For BaSiN2, the band gap is 4.1 eV. With a band gap of 0.35 eV, BaGa2Sb2 is a narrow-gap material. How wide is the band gap in Ba(CuSe)2? It's 1.63 eV. BaFe2S3 has a band gap of approximately 0.16 eV. Ba2B5O9Cl is characterized by a band gap of around 6.56 eV. Ba2DySbO6 is a wide-gap material whose band gap is 4.52 eV.